NaBiMoWO8 is characterized by a band gap of approximately 3.24 eV.

The band gap of NaAsS2 (2.23 eV) is narrower than that of NaVO3 (3.1 eV).

Na3In2P3 has a band gap of about 1.27 eV.